Consider Sr₄Ta₂O₉, which has a bandgap of about 4.81 eV.

It takes 2.8 eV to lift an electron across the bandgap of AgNbO₃.

EuV₂BiO₈ (E_g = 2.64 eV) is a semiconductor.

GaTaO₄ has a bandgap of about 4.61 eV.

What is the bandgap of AgScO₂? It is around 3.8 eV.

How wide is the bandgap in BiGaTeO₆? It's 3.49 eV.